Hg3Te2Cl2 exhibits a gap of 2.63 eV.

C16H24Cl4CuN2 is a semiconductor whose gap is 2.53 eV.

Cs2BiAgCl6's gap is approximately 2.77 eV.

The conduction band of rubidium chloride (RbCl) lies about 8.29 eV above its valence band.

The gap of Pb4SCl6 is approximately 2.5 eV.

Strontium chloride is known to have a gap of around 7.5 eV.